Consider PrScO3, which has a band gap of approximately 4.74 eV. Consider In2O3(ZnO)3, which has a band gap of 2.6 eV. It takes 8.5 eV to lift an electron across the band gap of Be2SiO4. BaMoO4 exhibits a band gap of about 4.43 eV.